What is the bandgap of FeAsSe? It is 0.6 eV.

For europium iron arsenide (EuFe₂As₂), the bandgap is zero.